Ba₃GeO's bandgap is 0.58 eV.

Ba₂ZnTeO₆ has a 3.52 eV bandgap.

The bandgap is 3.9 eV in CuSeO₃, against 3.61 eV in Sr₁₈Ge₉O₅S₃₁.

NaTePO₅ is a wide-gap material with a bandgap of about 3.83 eV.

It takes about 2.69 eV to lift an electron across the bandgap of ZnBi₁₂O₂₀.

Another example is CsHgNCl₂O₃, with a bandgap of 3.1 eV.

For K₂Ti₄O₉, E_g = 3.54 eV.

The bandgap in MgMoO₄ amounts to around 4.97 eV.

For Li₃VO₄, the bandgap is around 3.87 eV.